Reported measurements

Experiment gives GdCrO4 (I41/amd, powder, for Cr, 2 K) an ordered moment of 1 μB.
Experiments find that LaV0.09Cr0.91Ge3 (P63/mmc, hexagonal perovskite type, for Cr, 2 K) has an ordered moment of 0.81 μB.
Experiment gives CeIn3 (Pm-3m, for Ce) an ordered moment of 0.48 μB.
Experiment gives CoPd (Fm-3m, for Pd) an ordered moment of 0.35 μB.
Experiments find that Ce3TiSb5 (P63/mcm, the greatest amplitude in two coexisting magnetic phases, at 1.5 K, by neutron diffraction, on a powder, for Ce) has an ordered moment of 2.15 μB.
Experiments find that YbPd2Sn (Fm-3m, at a low temperature, by neutron diffraction, on a polycrystal, for Yb) has an ordered moment of 1.4 μB.
Experiments find that YbCo2Si2 (I4/mmm, powder, for Yb, 0.43 K) has an ordered moment of 1.42 μB.
Experiments find that Ba2FeSbSe5 (Pnma, powder, orthorhombic, for Fe, 1.5 K) has an ordered moment of 4.13 μB.
Experiments find that MnF2 (P42/mnm, rutile, for Mn) has an ordered moment of 5.04 μB.
Experiments find that NdNi4B (Imma, powder, for Nd, 1.6 K) has an ordered moment of 3.1 μB.
Experiment gives Fe5B2P (I4/mcm, tetragonal, for Fe) an ordered moment of 1.73 μB.
Experiments find that BaFe2Se3 (Pnma, powder, orthorhombic Pnma, for Fe) has an ordered moment of 2.8 μB.
Experiment gives URhGe (Pnma, orthorhombic TiNiSi type, for U) an ordered moment of 0.4 μB.
Experiment gives CeC2 (I4/mmm, at 5 K, by neutron diffraction, on a powder, for Ce) an ordered moment of 1.74 μB.
Experiments find that Co4Nb2O9 (P-3c1, trigonal corundum-derived, for Co, 5 K) has an ordered moment of 2.82 μB.
Experiment gives Ca3Mn1.9Ru0.1O7 (Cmc21, for Mn, 10 K) an ordered moment of 2.38 μB.
Experiment gives BaMn2Ge2 (I4/mmm, powder, for Mn, 2 K) an ordered moment of 3.66 μB.
Experiments find that PrCoPO (P4/nmm, powder, 1111-type tetragonal, for Co, 5 K) has an ordered moment of 0.275 μB.
Experiment gives Mn2.7Fe0.3Sn2 (Pnma, for Mn, 2 K) an ordered moment of 2.92 μB.
Experiments find that NdFe3(BO3)4 (R32, at 5 K, by neutron diffraction, on a single crystal, for Fe) has an ordered moment of 4.22 μB.
Experiments find that Ba3Nb2CoO9 (P-3m1, powder, for Co, 0.24 K) has an ordered moment of 0.97 μB.
Experiments find that MnNi (P4/mmm, for Mn) has an ordered moment of 4 μB.
Experiment gives Y(MnSi)2 (I4/mmm, powder, for Mn, 80 K) an ordered moment of 2.4 μB.
Experiments find that Mn3Fe2Si3 (P63/mcm, for Mn, 20 K) has an ordered moment of 1 μB.
Experiments find that CeTe (Fm-3m, for Ce) has an ordered moment of 0.3 μB.
Experiments find that Co3Sn2S2 (R-3m, rhombohedral shandite, for Co, 8 K) has an ordered moment of 0.28 μB.
Experiments find that Ba2NdRuO6 (P21/c, powder, for Nd, 7 K) has an ordered moment of 2.3 μB.
Experiments find that Fe1.05Te (P21/m, monoclinic, for Fe) has an ordered moment of 2.52 μB.
Experiment gives PrRu2Si2 (I4/mmm, roughly, at 4.5 K, for Pr) an ordered moment of 2.7 μB.
Experiments find that NiCl2 (R-3m, for Ni) has an ordered moment of 2.11 μB.
Experiments find that Ba2LuRuO6 (Fm-3m, with the magnetic form factor of Zr⁺, at 5 K, by neutron diffraction, on a powder, for Ru) has an ordered moment of 2.43 μB.
Experiment gives NdFeO3 (Pnma, powder, for Fe, 43 K) an ordered moment of 4.57 μB.